Cu₂Se is characterized by a band gap of around 1.2 eV.

The accepted value for the band gap of Cu0.8Ag0.2In5S8 is approximately 1.34 eV.

Another example is CsCuBr₃, with a band gap of around 1.8 eV.

Cu₄Al₃ has no band gap: it is a metal.

The valence and conduction bands of Cu₃LiSn₂O₆ are separated by 2.2 eV.

$E_g$(Cu2CdGeS0.8Se3.2) = 1.45 eV.

The accepted value for the band gap of Cu₂CdSnS₄ is around 1.38 eV.

Cu0.7Zn0.3 is metallic, so its band gap is 0 eV.

Another example is Ti0.99Cu0.01O2, with a band gap of 3.08 eV.

How wide is the band gap in Cu₂PbO₂? It's 1.7 eV.